Table 6. Band gap of some solids
Material	$E_g$ (eV)
NaOsO3	0.1
Ge(SeO3)2	5.27
Sr2MgMoO6	2.7
AgAlO2	2.95